What is the gap of NdVO4 (zircon)? It is 3.72 eV.

For yttrium nickel manganite, Eg = 1.68 eV.

The valence and conduction bands of Ba2Mg(BO2)6 are separated by 6.97 eV.

BaZr0.9999Bi0.0001O3 exhibits a gap of approximately 4.9 eV.